When CaFeTi2O6 (P42/nmc) is measured, the unit cell is a = 7.52 Å, c = 7.55 Å. When KPtF6 (R-3, powder) is measured, the unit cell is c = 7.4 Å. When Cu3Pd (P4mm) is measured, the unit cell is a = 3.71 Å, c = 25.66 Å. Researchers measured CeB2Ru3 (P6/mmm) and found that its unit cell is a = 5.53 Å, c = 2.99 Å, 13.2 Å³ per atom. When MnNiSi (Pnma, powder) is measured, the unit cell is a = 5.89 Å. When MnO (Fm-3m) is measured, the unit cell is a = 4.45 Å. Researchers measured Ba2Co(BO3)2 (C2/m, 296 K) and found that its unit cell is a = 11.98 Å, b = 5.33 Å, c = 10.32 Å. When Au0.50Fe0.50 (Fm-3m, 300 K) is measured, the unit cell is a = 3.91 Å. Researchers measured Li2Eu1.86Nb3O10 (I4/mmm, 293 K) and found that its unit cell is a = 3.93 Å, c = 26.88 Å. When HgP14Pb (Pnma) is measured, the unit cell is a = 12.8 Å, b = 9.93 Å, c = 10.71 Å, 21.3 Å³ per atom. Researchers measured H7C3SBr3O (Cc, 225 K) and found that its unit cell is 15.4 Å³ per atom. Researchers measured Rb2Zn3P4O14 (P21) and found that its unit cell is 14.9 Å³ per atom.